The band gap of B2Ir3La is 0 eV, as it is metallic.

Sn4Ir is a metallic conductor, and has no band gap.

Ir3Th7 is a metallic conductor, and has no band gap.

The band gap of EuIr2Si2 is 0 eV, as it is metallic.

CeIr2 is metallic, so its band gap is 0 eV.

Ge10Ir4Y5 is metallic, so its band gap is 0 eV.

CeIr2B2 has a band gap of 0 eV. It is a metal.

Sodium iridate (Na2IrO3) is a narrow-gap material whose band gap is 0.42 eV.

U3Ir is a metallic conductor, and has no band gap.

The valence and conduction bands of ZrIrSb are separated by around 1.9 eV.